| Material | Bandgap (eV) |
|---|---|
| europium iron arsenide | 0 |
| OsAs2 | 0.9 |
| Ba2As2S5 | 2.02 |
| chromium arsenide (CrAs) | 0 |
| AgAsS2 | 2.08 |
| EuAuAs | 0 |